compound	unit cell (lab-measured)
Lu2Sn2O7 (Fd-3m)	a = 10.29 Å
K(SnSe2)2 (Cm)	a = 6.44 Å, b = 18.93 Å, c = 7.42 Å
Li2H2SO5 (P21)	10.3 Å³ per atom
La2TiZnO6 (P21/c, powder)	b = 5.62 Å
Cs4B9S9 (P-1)	24.0 Å³ per atom
Mo0.954Re0.046 (Im-3m)	a = 3.14 Å
Lu(Fe2Ge)2 (Pnnm, polycrystal, 1.5 K)	c = 3.87 Å
LaCl3 (P63/m)	a = 7.48 Å, c = 4.37 Å
CuHgSI (Pna21)	a = 7.18 Å, b = 8.34 Å, c = 6.99 Å, 26.2 Å³ per atom
Ba2FeBiS5 (Pnma, powder, orthorhombic Pnma, 300 K)	a = 12.1 Å, b = 8.89 Å, c = 8.82 Å
WAl12 (Im-3, powder)	a = 7.58 Å
Sc6ReO12 (R-3)	a = 9.25 Å, c = 8.72 Å
TiO2 (I41/amd)	a = 3.87 Å, c = 9.62 Å, 12.0 Å³ per atom
NiH2SO5 (C2/c)	9.5 Å³ per atom
SiMo3 (Pm-3n)	a = 4.89 Å, 14.6 Å³ per atom
C5H7 (Fdd2, 120 K)	a = 13.56 Å, b = 15.93 Å, c = 7.76 Å, 8.7 Å³ per atom